Cs2BiAgCl6 is a semiconductor with a band gap of 2.77 eV.

Another example is NbS2Cl2, with a band gap of 1.89 eV.

For Cs3Sb2Cl9, the band gap is about 3.0 eV.

GdBi2ClO4 has a 2.34 eV band gap.

Cs2PbI2Cl2 possesses a band gap of 3.04 eV.

Cs2KBiCl6 exhibits a band gap of about 3.35 eV.